Ce₃Al
Band gap: 0 eV

cerium sesquisulfide (Ce₂S₃)
Band gap: 2.0 eV

CeSbSe₂O
Band gap: 0.6 eV

Ce₃PdIn₁₁
Band gap: 0 eV